Experimental results

According to lab measurements, Hf3Co(CuS4)2 (Fd-3m, 298 K) has a Poisson's ratio of 0.3.
In the laboratory, LiBr (Fm-3m, 300 K) shows a Poisson's ratio of 0.267.